CuGaSe0.75Te1.25 possesses a band gap of 1.44 eV.

The conduction band of Ga0.995B0.005Se lies 1.96 eV above its valence band.

Li5GaSe4 has a 3.2 eV band gap.

LaGaS2O (E_g = 3.0 eV) is a semiconductor.